Bandgap
- AgAlSnSe4: 1.85 eV
- argentous fluoride: 2.8 eV
- AgGa0.5In0.5Se2: 1.4 eV
- Cs2FeAgCl6: 1.55 eV
- silver aluminium oxide (AgAlO2): 2.95 eV
- Ag2BiO3: 1.25 eV